Gap
- Ba5Nb4O15: 3.8 eV
- LaNb3O9: 3.22 eV
- Nb3Al2N: 0 eV
- BaNb2O6: 3.77 eV
- LiNb0.3Ta0.7O3: 4.09 eV
- KTa0.5Nb0.5O3: 3.6 eV
- Nb5OPt3: 0 eV
- Tl3NbS4: 2.58 eV
- NbBr5: 2.0 eV
- Nb: 0 eV